lithium niobate (LiNbO3)
Band gap: 4.0 eV

Tm(IO3)3
Band gap: 4.1 eV

Ca3Ti2O7
Band gap: 3.94 eV

CsCa2Nb3O10
Band gap: 3.65 eV